Researchers measured Fe1.5Mn0.5CrAl (Fm-3m) and found that its unit cell is a = 5.8 Å.
Researchers measured CaAl4Ir2 (P4/ncc, 295 K) and found that its unit cell is a = 7.822 Å.
Researchers measured TmMg (Pm-3m) and found that its unit cell is a = 3.707 Å, 25.47 Å³ per atom.
Researchers measured C11H11O2 (P-1, 296 K) and found that its unit cell is 9.62 Å³ per atom.
Researchers measured Y1.8Zn0.2Ti2O7 (Fd-3m, 295 K) and found that its unit cell is a = 10.089 Å.
When H5C5SN (P21/c, 223 K) is measured, the unit cell is 10.77 Å³ per atom.
Researchers measured C18H42Bi2I9N3 (Pnma, 293 K) and found that its unit cell is a = 30.151 Å, b = 8.6 Å, c = 16.122 Å.
When CaCuSb (P63/mmc, powder) is measured, the unit cell is a = 4.452 Å, c = 8.133 Å.
When EuCu4P3 (P4/mmm, 293 K) is measured, the unit cell is a = 4.058 Å, c = 7.44 Å, 15.31 Å³ per atom.
Researchers measured Na2ZnAlF7 (Imma) and found that its unit cell is c = 7.337 Å.
When K3InI6O18 (P-1, 293 K) is measured, the unit cell is 16.76 Å³ per atom.
When MnP4H16N2O16 (P-1) is measured, the unit cell is 9.83 Å³ per atom.
Researchers measured Th3Co3Sb4 (I-43d) and found that its unit cell is a = 9.572 Å, 21.93 Å³ per atom.
When NbSe2Cl2 (P-1) is measured, the unit cell is a = 6.35 Å, b = 6.538 Å, c = 7.261 Å.
Researchers measured H6C6N4O (P21/c, 298 K) and found that its unit cell is 11.00 Å³ per atom.
Researchers measured BiP3O9 (P21/c) and found that its unit cell is 13.07 Å³ per atom.
When Li2H2SeO5 (P21, 100 K) is measured, the unit cell is a = 5.586 Å, b = 5.009 Å, c = 8.435 Å.
Researchers measured Ag3AsS3 (R3c) and found that its unit cell is a = 10.82 Å, c = 8.69 Å, 20.98 Å³ per atom.
When CuAlSe2 (I-42d) is measured, the unit cell is a = 5.602 Å, c = 10.944 Å.
Researchers measured GaBH20C6O (P-1, 190 K) and found that its unit cell is 9.39 Å³ per atom.
Researchers measured LiAlC16Cl12O4F24 (P21, 150 K) and found that its unit cell is 14.77 Å³ per atom.
When Sc3SnB (Pm-3m) is measured, the unit cell is a = 4.571 Å, 19.10 Å³ per atom.
Researchers measured Sb (R-3m, 299 K) and found that its unit cell is a = 4.308 Å, c = 11.274 Å, 30.21 Å³ per atom.
When CuPtF6 (P-1) is measured, the unit cell is 12.28 Å³ per atom.